Hg2GeTe4
Energy gap: 0.4 eV

Tl2Ge2S5
Energy gap: 2.6 eV

CsGeI3
Energy gap: 1.6 eV

Mg2GeSe4
Energy gap: 2.02 eV

YH3
Energy gap: 2.45 eV

BaTeH2(OF2)2
Energy gap: 5.9 eV

C26H16
Energy gap: 1.4 eV

C16H24Br2Cl2CuN2
Energy gap: 2.09 eV

H2
Energy gap: 15.0 eV

C22H14 (P-1)
Energy gap: 1.78 eV